How wide is the band gap in RbMoO3(IO3)? It's approximately 3.1 eV. Ge38Sb8I8 is characterized by a band gap of 1.16 eV. How wide is the band gap in I? It's 1.3 eV. How wide is the band gap in CsIO3? It's 4.2 eV. The band gap in Bi4Br3IO4 amounts to approximately 2.02 eV. BiOBr0.875I0.125 is known to have a band gap of 2.0 eV. Cs5Cu3Cl6I2 (E_g = 3.74 eV) is a wide-gap material. NaI (E_g = 5.9 eV) is an insulator. The band gap of Bi5O7I is 2.59 eV. The conduction band of BiI lies about 0.14 eV above its valence band.